For IrW3, the gap is zero.

CeIrAl4Si2 is a metallic conductor, and has no gap.

TaIrGe is a semiconductor. Its gap is 1.64 eV.

ThIrSi is metallic, so its gap is 0 eV.

CaIrSi3 is metallic, so its gap is 0 eV.

IrSi3 is a metal, with no gap.

La2CoIrO6 exhibits a gap of 0.26 eV.

Li2IrSi3 is a metal (Eg = 0 eV).

B2Ir3La has a gap of 0 eV. It is a metal.

Y3Ir is a metallic conductor, and has no gap.